What is the bandgap of CePd2In? It has none, as it is a metal.

Na3InP2 is known to have a bandgap of 1.37 eV.

What is the bandgap of Ce2CoIn8? It has none, as it is a metal.

The accepted value for the bandgap of Zn3GaInS6 is 3.26 eV.